{"formula": "NbCoSn (F-43m, polycrystal)", "source": "experimental", "unit cell": "a = 5.953 Å"}
{"formula": "Co1.4Fe1.6Si (Fm-3m, 295 K)", "source": "experimental", "unit cell": "a = 5.64 Å"}
{"formula": "DyAl2 (Fd-3m, powder)", "source": "experimental", "unit cell": "a = 7.84 Å"}
{"formula": "C9H6LuO7 (P-1, 295 K)", "source": "experimental", "unit cell": "10.74 Å³ per atom"}
{"formula": "KClO3 (P21/m)", "source": "experimental", "unit cell": "17.05 Å³ per atom"}
{"formula": "TbFe2Al10 (Cmcm, powder, 1.5 K)", "source": "experimental", "unit cell": "a = 8.939 Å, b = 10.116 Å, c = 8.979 Å"}
{"formula": "K3Sb (Fm-3m)", "source": "experimental", "unit cell": "a = 8.493 Å, 38.29 Å³ per atom"}
{"formula": "Bi0.8Sb0.2 (R-3m, rhombohedral A7)", "source": "experimental", "unit cell": "a = 4.517 Å, c = 11.795 Å"}
{"formula": "RbLi0.942Zn1.058O2 (I4/mmm)", "source": "experimental", "unit cell": "a = 3.518 Å, c = 11.533 Å"}
{"formula": "GdY(FeO3)2 (Pnma)", "source": "experimental", "unit cell": "a = 5.618 Å, b = 7.657 Å, c = 5.32 Å"}
{"formula": "CsFe2As2 (I4/mmm)", "source": "experimental", "unit cell": "c = 15.1 Å"}
{"formula": "TlBiS2 (R-3m, 295 K)", "source": "experimental", "unit cell": "a = 4.104 Å, c = 21.872 Å, 26.59 Å³ per atom"}
{"formula": "EuCoGe3 (I4mm, BaNiSn3-type tetragonal)", "source": "experimental", "unit cell": "a = 4.319 Å, c = 9.885 Å"}
{"formula": "BaCoSO (Cmcm, powder)", "source": "experimental", "unit cell": "a = 3.988 Å, b = 12.755 Å, c = 6.107 Å"}
{"formula": "CuInSSe (I-42d, nanostructure)", "source": "experimental", "unit cell": "a = 5.67 Å, c = 11.32 Å"}
{"formula": "K2SiP2 (Ibam)", "source": "experimental", "unit cell": "b = 12.926 Å"}